Measured properties

According to lab measurements, USb2Au (P4/nmm) has a unit cell of a = 4.38 Å, c = 9.83 Å.
In the laboratory, BaCu9Sn4 (I4/mcm) shows a unit cell of a = 8.72 Å, c = 12.54 Å.